For platinum diantimonide, the band gap is 0.1 eV.

Pb₄Pt has no band gap: it is a metal.

It takes about 0.64 eV to lift an electron across the band gap of platinum monosulfide (PtS).

The band gap of ScPt₂ is 0 eV, as it is metallic.

Pr₂Rh₃Ge₅ has a band gap of 0 eV. It is a metal.

Pr₂TeO₆ ($E_g$ = 3.7 eV) is a wide-gap material.

What is the band gap of PrMo₆S₈? It has none, as it is a metal.

Praseodymium scandate's band gap is about 4.74 eV.

What is the band gap of PrOs₄P₁₂? It has none, as it is a metal.

PrRu₄Sb₁₂ is a metal, with no band gap.